Measured properties

| composition | value [muB per Re], measured |
|---|---|
| Sr2CrReO6 (Fm-3m, film, 200 K): Re orbital moment (positive is parallel to the Cr spin, opposite to the Re spin) at 200 K and 3.5 T near in-plane, not fully saturated, under 0.78% compressive (001) biaxial strain; the nominally relaxed film has 0.26 | 0.24 |
| Sr2CrReO6 (Fm-3m, film, 200 K): Re spin moment (negative is antiparallel to the Cr spin) at 200 K and 3.5 T near in-plane, not fully saturated, at 0.17% tensile (001) biaxial strain, the nominally relaxed reference of a strain series | -0.77 |